CuIn5Se8 is known to have a band gap of 1.32 eV.

Cu0.68Ag0.3InTe2 has a 0.9 eV band gap.